According to lab measurements, PbTe (Fm-3m, film, rock salt) has a static permittivity of 1270.
According to lab measurements, Bi(BO2)3 (C2, along c) has a static permittivity of 14.
According to lab measurements, Ba2EuNbO6 (I4/m) has a static permittivity of 40.
According to lab measurements, ZnS (F-43m) has a static permittivity of 8.3.
According to lab measurements, HfTiO4 (Pbcn, 293 K) has a static permittivity of 33.
According to lab measurements, Ba2Sr3Ta4O15 (P-3m1, 97% dense) has a static permittivity of 34.
In the laboratory, MgSiN2 (Pna21, powder) shows a static permittivity of 10.
According to lab measurements, LiNbZnO4 (P4122, powder) has a static permittivity of 16.